Measured properties

formula	value (measured) [K]
Mn3Pt (Pm-3m, powder): Néel temperature (±10 K) of Mn2.36Fe0.60Pt1.04, with Fe on about 20% of the Mn sites: the triangular antiferromagnet turns directly paramagnetic, without the collinear phase that undoped Mn3Pt has between 365 and 475 K	425
BaTiO3 (P4mm): Ferroelectric Curie temperature of Pb-free BaTiO3, the x = 0 end of Ba1-xPbxTiO3	393
Sr2MnGe2S6O (P-421m, powder): Exchange constant J'/kB between Mn spins (S = 5/2, two neighbours along c) in adjacent Mn planes, fitted to the measured susceptibility; pair energy -2J' Si·Sj, so negative is antiferromagnetic	-0.35
TaSe2 (P63/mmc): Superconducting transition temperature of 2H-TaSe2 at its maximum, under 23 GPa of quasi-hydrostatic pressure (up from about 0.1 K at ambient pressure)	8.2
FeCo2Ge (Fm-3m, polycrystal): Ferromagnetic Curie temperature of Co2FeGe with 3 Co atoms in 8 replaced by Mn (Co1.25Mn0.75FeGe); 981 K is listed without Mn	788
Ca(CoAs)2 (I4/mmm): Néel temperature (A-type antiferromagnetic order, moments along c) of Sn-flux-grown CaCo1.86As2, in which 7% of the Co sites are vacant; the value itself, not a shift	48
Fe3Sn (P63/mmc): Curie temperature, below which the Fe spins order ferromagnetically (parallel, easy ab plane); taken at the steepest change of magnetisation with temperature in 1 T along a	705
FeSe (Cmme): Tetragonal-to-orthorhombic (nematic) transition temperature of FeSe under biaxial compression in the (001) plane, about 5 K below the 94 K of the unstrained crystal. The compression comes from adhesive tape that shrinks about 0.6% on cooling against about 0.2% for FeSe; the strain in the crystal itself was not measured	89
Fe5Si3 (P63/mcm, polycrystal): Ferromagnetic Curie temperature of Fe5Si3 with no Mn, the reference point of a series in which Mn replaces Fe	367
SnO (P4/nmm, powder): Curie-Weiss temperature theta of the Fe spins in SnO with 5% of Sn nominally replaced by Fe (4.54% by PIXE, Fe3+ by Mossbauer), from chi = chi0 + C/(T + theta); positive theta means antiferromagnetic Fe-Fe interaction. The sample stays paramagnetic, so this is not an ordering temperature	3
Ni3(SnS)2 (R-3m): Ferromagnetic Curie temperature of Co2.4Ni0.6Sn2S2, with 80% of the Ni of Ni3Sn2S2 replaced by Co	20
Sb (R-3m, powder): Chemical order-disorder temperature (approximate) of Sb with half of its atoms replaced by As: on heating, the partial GeTe-type Sb/As order (R3m, about 80/20 site occupancy) gives way to the random A7 solid solution (R-3m)	550
Ca2CoWO6 (P21/c, powder): Néel temperature below which the Co2+ moments order antiferromagnetically, with propagation vector k = (1/2, 0, 1/2) in the P21/n cell: ferromagnetic layers of Co moments, perpendicular to [101], coupled antiferromagnetically from one layer to the next	36
Co3(SnS)2 (R-3m, powder): Ferromagnetic Curie temperature reached when Sb replaces Sn in Co3Sn2-xSbxS2 up to the doping limit x = 0.1 (5% of the Sn), down from 172 K without Sb	146
Ba(AsRu)2 (I4/mmm): Temperature of the combined antiferromagnetic (spin-density-wave) and structural transition in BaFe2As2, with all the Ru replaced by Fe	137
Cr2CdS4 (Fd-3m): Curie temperature of CdCr2S4: the Cr spins order ferromagnetically (parallel) below it and are paramagnetic above it	84.5
MnPd3 (I4/mmm, powder): Neel temperature of MnPd3, below which the Mn spins order as a collinear antiferromagnet	200
MnNi (Pm-3m, polycrystal): Temperature at which cubic B2 NiMn starts to transform martensitically to tetragonal L10 on cooling, with 1 at.% excess Mn in place of Ni (Ni49Mn51). This is 30 K below the 970 K of stoichiometric Ni50Mn50, while the transformation finishes at 930 K against 920 K. The site of the excess Mn was not determined	940
Fe (Im-3m): Ferromagnetic Curie temperature of bcc Fe with 6 at.% of the Fe replaced by Ru (pure Fe: 1043 K)	908
Zn(CrS2)2 (Fd-3m, powder): Néel temperature of helical antiferromagnetic order in ZnCr2S4 with 15% of the Cr replaced by Al (ZnCr1.7Al0.3S4), down from 15.5 K without Al	14
Sr2MnGe2S6O (P-421m): Néel temperature, below which the Mn2+ spins order antiferromagnetically (from the specific-heat anomaly)	15.5
EuTe (Fm-3m, film, 40 nm, (001) face): Néel temperature (antiferromagnetic order) of a EuTe(001) film about 40 nm thick on Si(100); the source quotes 9.8 K for bulk EuTe	10.5
Co2B (I4/mcm, polycrystal): Ferromagnetic-to-paramagnetic transition temperature with Mn replacing 35% of the Co (Co1.3Mn0.7B), down from 420 K in undoped Co2B	295
MnSi (P213, powder): Helimagnetic ordering temperature of MnSi with about 7% of the Si replaced by Ge, from zero-field neutron diffraction; raised from 29.5 K in pure MnSi	40.5
ZnGeAs2 (I-42d): Order-disorder temperature of the Zn/Ge sublattice: on heating, the chalcopyrite (I-42d) cation order gives way to cation-disordered zinc blende (F-43m), not to a CuAu- or CuPt-ordered phase, at about 1085 K, below the melting point near 1148 K (a compiled value that the source marks as uncertain)	1085
LiFeP2O7 (P21, powder): Néel temperature (±5 K), below which the Fe3+ spins order antiferromagnetically, from earlier studies of powders and polycrystals	22
ZrTe3 (P21/m): Superconducting ordering temperature of ZrTe3-xSex at its maximum, near x = 0.04 (Se replacing 1.3% of the Te), raised from about 2 K (filamentary) in undoped ZrTe3	4.4
NaNbO3 (Pm-3m, powder): Temperature at which the ferroelectric rhombohedral R3c phase of NaNbO3 turns into the antiferroelectric Pbcm phase on heating; R3c is the low-temperature phase and the transition has a large thermal hysteresis	265
TePb (Fm-3m): Approximate temperature below which cubic PbTe with 5% of its Te replaced by S orders ferroelectrically (a structural transition attributed to off-centre S ions); with 2% S no transition was seen down to 10 K	60
Ta2Se8I (I422): Charge-density-wave (Peierls) ordering temperature with all Ta replaced by Nb (x = 1, (NbSe4)2I), lower than the 263 K of unsubstituted (TaSe4)2I	210
SiRu (P213): Temperature of the structural transition of RuSi from the semiconducting FeSi type (P213, stable below it) to the metallic CsCl type (stable above it). The FeSi type is thus the lower in free energy at low temperature	1573
ScCo2 (Fd-3m): Temperature (approximate) of the broad maximum in the magnetic susceptibility of ScCo2. It is not an ordering temperature: measured from 4.2 to 1018 K, ScCo2 is an exchange-enhanced Pauli paramagnet, with no ordered Co moment	600